What is the band gap of gallium sesquisulfide? It is around 2.84 eV.

What is the band gap of InGaS3? It is approximately 2.73 eV.

E_g(nickel thiogallate (NiGa2S4)) = 1.5 eV.

The band gap of PdGa5 is 0 eV, as it is metallic.

The band gap is 2.14 eV in Ga2Sn2S5, against 0.4 eV in FeGa2.634Al0.366.